For Bi3TiNbO9, the band gap is 3.1 eV.

Bi2Pt has a band gap of 0 eV. It is a metal.

What is the band gap of CuBiSeCl2? It is around 1.33 eV.

With a band gap of about 0.05 eV, LaPdBi is a narrow-gap material.